PdCrO2 is a metallic conductor, and has no energy gap.

For Ag2WO4, the energy gap is 3.21 eV.